| Material | Forbidden gap (eV) |
|---|---|
| Cu0.68Ag0.3InTe2 | 0.9 |
| HgIn2Te4 | 0.86 |